Some typical values of the band gap are 0 eV for PrOs4As12, 1.9 eV for SmZnAsO, 2.17 eV for NaSnAsS4 and 0.9 eV for OsAs2.